Measured properties

formula	unit cell (measured)
Cu2SrSiS4 (P31, powder)	a = 6.069 Å, c = 15.137 Å